formula, source, Debye temperature [K]
"Rh3Bi14 (Fddd, by heat capacity, on single crystals)", experimental, 114
"FePd2Te2 (P21/m, monoclinic layered, calorimetric)", experimental, 176
"Cd (P63/mmc, elastic)", experimental, 213
"LaRuSi3 (I4mm, polycrystal, calorimetric)", experimental, 439
"V3Ge (Pm-3n, elastic)", experimental, 487
"LuAl2Pd5 (I4/mmm, calorimetric)", experimental, 310
Er (P63/mmc), experimental, 188
"BaAg2SnSe4 (I222, polycrystal, calorimetric)", experimental, 160
"HfGeIr (Pnma, polycrystal, calorimetric)", experimental, 301
"Y3Ir (Pnma, ceramic, cementite Fe3C-type orthorhombic, calorimetric)", experimental, 197
"Cu2.88Ag0.12SbSe4 (I-42m, 95.9% dense, elastic, 295 K)", experimental, 235
"Mo3Sb7 (Im-3m, polycrystal, calorimetric)", experimental, 283